Cs5Cu3Cl6I2 is a wide-gap material whose band gap is 3.74 eV.

How wide is the band gap in Nb3Cl8? It's 1.12 eV.

For Cs2PtCl6, the band gap is 2.16 eV.

How wide is the band gap in Bi4Cl3IO4? It's approximately 2.24 eV.

CsTl0.9Cl3 is a semiconductor with a band gap of approximately 2.5 eV.

For Cu2CeSe3, the band gap is about 0.22 eV.